$E_g$(Cu0.88Ag0.1InTe2) = 0.96 eV. For AgMg3, the forbidden gap is zero. AgMo6S8 has a forbidden gap of 0 eV. It is a metal. Li0.6Ag0.4GaS2 is known to have a forbidden gap of 3.4 eV.